Table 9. Bandgap of some solids
Material	Eg (eV)
CuInS2	1.53
Zn4In2S7	2.79
InNi3	0
InCuSnS4	1.52